Ta3Pd3Te14
Band-gap energy: 0 eV

CsZnLaTe3
Band-gap energy: 2.12 eV